| Compound | Energy gap (eV) |
|---|---|
| Ba2Sb2O2S3 | 2.78 |
| LaCuOTe | 2.31 |
| La2TeO6 | 4.3 |
| Ag2O | 1.2 |
| Nb0.78Ta0.22CuO3 | 1.97 |
| LaHfO2N | 3.35 |
| CsHf0.5W1.5O6 | 3.5 |
| AgNb0.35Ta0.65O3 | 3.0 |
| La4Ge3S6O6 | 3.67 |
| CdSiO3 | 5.1 |